Fe2Ge2Yb has no bandgap: it is a metal. For BaFe4As12, the bandgap is zero. The bandgap in neodymium ferrite amounts to approximately 2.06 eV. Barium iron arsenide (BaFe2As2) is a metal (E_g = 0 eV). The bandgap of PbFe2Te4 is 0.55 eV. Take the bandgap of NaIn0.9Fe0.1O2 to be 2.8 eV.